Band gap
- TlMo6S8: 0 eV
- VMoO5: 1.6 eV
- MoC: 0 eV
- La2Mo3O12: 3.6 eV
- Mo3Re: 0 eV
- MoB2: 0 eV